Measurements on Ni1.9Zn0.1Mo3O8 (P63mc, 5.5 K) yield a unit cell of a = 5.749 Å, c = 9.859 Å.